SrPt2Sb2
Forbidden gap: 0 eV

strontium orthovanadate (Sr3V2O8)
Forbidden gap: 3.75 eV